Sr2TaInO6 has a 3.84 eV bandgap.

AgInGeSe4 is known to have a bandgap of 1.58 eV.